Some typical values of the band gap are 1.37 eV for Cu₇GeSe₅I, 1.8 eV for Pb₅S₂I₆, 4.37 eV for lithium iodate (LiIO₃) and 2.6 eV for CsAu(IO₃)₄.